NdHfO2N is characterized by a band gap of 3.4 eV.

The valence and conduction bands of trisilicon tetranitride (Si3N4) are separated by around 5.05 eV.

Molybdenum mononitride (MoN) has no band gap: it is a metal.

The conduction band of manganese(II) carbodiimide (MnCN2) lies 3.4 eV above its valence band.